Values from experiment

WS2 (P63/mmc, film, 1 layer): Redshift of the A exciton photoluminescence peak of monolayer WS2 per 1% of biaxial in-plane tensile strain (±61; positive means the exciton energy falls under tension) | experimental | value 120 meV per % strain